UGe2 has a band gap of 0 eV. It is a metal. Tl2GeSe3 is characterized by a band gap of 1.7 eV. Bi4Ge3O12 has a band gap of approximately 4.1 eV. ScGe2 is metallic, so its band gap is 0 eV. For Li0.1Zn0.9Ge1.1Ga0.9N3, the band gap is 3.1 eV. Cu2BaGeS4 has a 2.49 eV band gap. The band gap of RuGe (0.15 eV) is narrower than that of Mn0.55Zn0.45GeN2 (2.6 eV). Na4MgGe2Se6 has a 2.53 eV band gap. PbGeS3's band gap is about 2.57 eV.